The energy gap is 8.3 eV in barium fluoride bromide, against 3.78 eV in Rb2ZrCl4Br2.

What is the energy gap of Rb2SnBr3Cl3? It is 3.14 eV.

For Cs2Au2Br6, E_g = 1.6 eV.